Zn0.33Cd0.67Se exhibits a band gap of 1.99 eV. Cu1.93Zn0.98Si1.03Se4 is a semiconductor. Its band gap is 2.22 eV. The band gap of MnSe (2.5 eV) is narrower than that of Cd0.56Mg0.44Se (2.7 eV). Cu2ZnSnS1.84Se2.16 is known to have a band gap of about 1.27 eV. It takes around 1.1 eV to lift an electron across the band gap of MoSe2. Y4O4Se2.83 is known to have a band gap of around 1.28 eV. The conduction band of PbSeO3 lies 3.17 eV above its valence band. For AgGaSnSe4, E_g = 1.7 eV. For EuSe, E_g = 1.8 eV.